The valence and conduction bands of CuTlTe2 are separated by 0.9 eV. Cu0.59Ga0.575Ge0.42S2 is known to have a bandgap of approximately 2.41 eV. The conduction band of CuInS0.4Se1.6 lies 0.99 eV above its valence band. The conduction band of Cu7GeSe5I lies 1.37 eV above its valence band. Cu0.75Ni0.25 is metallic, so its bandgap is 0 eV. NdCuTeO is a semiconductor. Its bandgap is 2.26 eV. The bandgap of CuIn2Se3.5 (1.22 eV) is narrower than that of Cu6Si6O18 (3.52 eV). Copper tungstate (CuWO4) is a semiconductor. Its bandgap is about 2.3 eV. Eg(CsGdZnS3) = 3.7 eV.